The accepted value for the band gap of Cu₂SrSiS₄ is 3.04 eV. It takes 1.16 eV to lift an electron across the band gap of CuInS1.2Se0.8. The band gap of Tl₃VS₄ (1.8 eV) is narrower than that of SrEr₂S₄ (3.54 eV). The band gap of MnC₂(SN)₂ is approximately 4.2 eV. How wide is the band gap in LaOCuS? It's 3.1 eV.